Take the bandgap of Hg5In2Te8 to be 0.7 eV.

YHg3 is a metal ($E_g$ = 0 eV).

Hg4BiSe2Cl5 has a wider bandgap (2.53 eV) than K2Hg6S7 (1.51 eV).

ZnHg3S2Cl4 is a semiconductor with a bandgap of 2.65 eV.

The conduction band of BaHgSe2 lies approximately 1.56 eV above its valence band.

HgI exhibits a bandgap of approximately 2.37 eV.

Hg3AsS4Br is a semiconductor with a bandgap of 2.43 eV.

Li2HgSnSe4 has a wider bandgap (1.93 eV) than RbHgSbSe3 (1.75 eV).